Measured properties

According to lab measurements, Cu3SbSe4 (I-42m, polycrystal, Goldsmid-Sharp thermal gap from the measured Seebeck maximum) has a band gap of 0.3 eV.

According to lab measurements, CdTe (F-43m, film, zincblende, UV-Vis absorption) has a band gap of 1.48 eV.

According to lab measurements, CuGa0.27In0.73Se2 (I-42d, absorption edge from reflectance and transmittance) has a band gap of 1.18 eV.

In the laboratory, (Al0.35Ga0.65)2O3 (C2/m, beta, monoclinic, XPS energy-loss onset) shows a band gap of 5.42 eV.